$E_g$(Ga0.51In0.49P) = 1.9 eV. The band gap of LaGa2 is 0 eV, as it is metallic. Take the band gap of In1.6Ga0.4HgSe4 to be 1.69 eV. CdGa4Sb4Te possesses a band gap of about 0.8 eV. ThGa2 has no band gap: it is a metal. The accepted value for the band gap of La3Ga5.5Nb0.5O14 is 3.95 eV.